| Compound | Eg (eV) |
|---|---|
| Te2P2O9 | 4.3 |
| YbTe | 1.8 |
| Ag2Te | 0.06 |
| BeTe | 2.8 |
| GeSbBiTe4 | 0.2 |
| CuTlTe2 | 0.9 |
| BaZn(TeO3)Cl2 | 4.48 |
| RuSb2Te | 1.2 |
| Bi0.6Sb1.4Te3 | 0.18 |
| Tl2TeBr6 | 2.06 |